Reported measurements

formula, source, value [1 (ratio R/R0)]
"Ag (Fm-3m, 295 K): Electrical resistance of silver at a pressure of 1.96 GPa (Bridgman's 1952 pressure scale) divided by its zero-pressure resistance; below 1 means compression lowers it; resistance, not corrected for the sample's change of size", lab-measured, 0.936
"Ag (Fm-3m, 295 K): Electrical resistance of silver at a pressure of 0.98 GPa (Bridgman's 1952 pressure scale) divided by its zero-pressure resistance; below 1 means compression lowers it; resistance, not corrected for the sample's change of size", lab-measured, 0.966